The band gap in RuGa2 amounts to around 0.42 eV. LaRuSn3 has no band gap: it is a metal. The band gap of PuRu2 is 0 eV, as it is metallic. URuAl is a metallic conductor, and has no band gap. The band gap in RuS1.92 amounts to 1.29 eV. $E_g$(ruthenium tetraphosphide) = 0.38 eV. URu2Si2 is metallic, so its band gap is 0 eV. Ruthenium ditelluride (RuTe2) has a 0.25 eV band gap. The valence and conduction bands of RuGe are separated by around 0.15 eV. B4Ru4Y is metallic, so its band gap is 0 eV.